- Tb2Ti2O7 (Fd-3m, cubic pyrochlore, 289 K): unit cell (experimental) a = 10.15 Å
- LaCrO2.72N0.28 (Pnma): unit cell (experimental) c = 5.52 Å
- SrAlGeH (P3m1, powder): unit cell (experimental) a = 4.24 Å
- Si0.29Ge0.71 (Fd-3m, 295 K): unit cell (experimental) a = 5.59 Å
- NbNiGa (P63/mmc): unit cell (experimental) a = 4.95 Å
- ZrSi0.5As0.7Te0.8 (P4/nmm): unit cell (experimental) a = 3.81 Å, c = 8.4 Å
- BaHI3O9 (P21/c, 296 K): unit cell (experimental) 15.3 Å³ per atom
- TbCuAs2 (P4/nmm, powder, ZrCuSi2 type, 11 K): unit cell (experimental) a = 3.88 Å, c = 9.87 Å